Some typical values of the forbidden gap are 7.0 eV for monobasic potassium phosphate (KH2PO4), 2.11 eV for KSnAsS5, 2.43 eV for K2Ag2Sn2S6 and 2.3 eV for KBiP2S6.